{"formula": "Zn3.40Fe0.52Mn0.08Be3Si3SO12 (P-43n, at 589 nm)", "source": "measured", "refractive index": 1.744}
{"formula": "Ca0.979Zn0.917Mg0.067Fe0.034Mn0.003C2O6 (R-3, at 589 nm, in the basal plane)", "source": "measured", "refractive index": 1.75}
{"formula": "GaP (F-43m, at 2000 nm)", "source": "measured", "refractive index": 3.0379}
{"formula": "Zn0.986Te0.755Sb0.259 (F-43m, film)", "source": "measured", "refractive index": 3.06}
{"formula": "Mg0.056Hf0.056Al0.888N (P63mc, at 400 nm, wurtzite, in the basal plane, 300 K)", "source": "measured", "refractive index": 2.208}
{"formula": "KH2PO4 (I-42d, powder, at 589 nm, along c)", "source": "measured", "refractive index": 1.468}
{"formula": "Rb2PtF6 (P-3m1, powder, at 589 nm, in the basal plane)", "source": "measured", "refractive index": 1.542}
{"formula": "TiO2 (P42/mnm, at 671 nm, along c)", "source": "measured", "refractive index": 2.84}
{"formula": "BeAl2O4 (Pnma, at 589 nm, middle principal value)", "source": "measured", "refractive index": 1.748}
{"formula": "NH4H2PO4 (I-42d, at 1014 nm, along c, 293 K)", "source": "measured", "refractive index": 1.469}
{"formula": "AlN (P63mc, film, 238 nm, at 632.8 nm, wurtzite, in the basal plane)", "source": "measured", "refractive index": 2.09}
{"formula": "TlBr (Pm-3m, at 750 nm)", "source": "measured", "refractive index": 2.35}
{"formula": "NiCO3 (R-3c, at 589 nm, along c)", "source": "measured", "refractive index": 1.721}
{"formula": "SiPbO3 (P2/c, at 589 nm, greatest principal value)", "source": "measured", "refractive index": 1.968}
{"formula": "Rb2NiS2O14H12 (P21/c, powder, at 589 nm, greatest principal value)", "source": "measured", "refractive index": 1.505}
{"formula": "CaMg(CO3)2 (R-3, at 589 nm, in the basal plane)", "source": "measured", "refractive index": 1.6801}
{"formula": "NdScO3 (Pnma, film, at 400 nm)", "source": "measured", "refractive index": 2.15}
{"formula": "GaSe (P-6m2, at 1000 nm, along c)", "source": "measured", "refractive index": 2.506}
{"formula": "CdSb (Pbca, along c)", "source": "measured", "refractive index": 4.56}
{"formula": "Fe2O3 (R-3c, at 671 nm, along c)", "source": "measured", "refractive index": 2.78}
{"formula": "ZnF2 (P42/mnm, powder, at 589 nm, in the basal plane)", "source": "measured", "refractive index": 1.502}
{"formula": "KNO3 (Pnma, at 589 nm, middle principal value)", "source": "measured", "refractive index": 1.504}
{"formula": "Ga2O3 (R-3c, film, along c)", "source": "measured", "refractive index": 1.938}
{"formula": "Li2SO4 (P21/c, powder, at 589 nm, greatest principal value)", "source": "measured", "refractive index": 1.475}